Laboratory data

## CaF2 (Fm-3m, (111) face, 77 K): Surface energy of the CaF2 (111) face from quantitative cleavage at -196 C: energy cost per unit area of new surface relative to the bulk (positive = costs energy), the thick-slab limit
Lab-measured results
value: 450 erg/cm2

## Zn (P63/mmc, (0001) face): Cleavage surface energy of the Zn (0001) basal plane from tensile fracture and the Griffith relation (energy cost per unit area of new surface)
Lab-measured results
value: 575 erg/cm2

## Nb (Im-3m, 1773 K): Surface energy of solid bulk niobium at 1500 °C: the energy cost per unit area of creating one free surface (positive means it costs energy), averaged over the faces of a polycrystal, not specific to (110) or to a film thickness
Lab-measured results
value: 2550 erg/cm2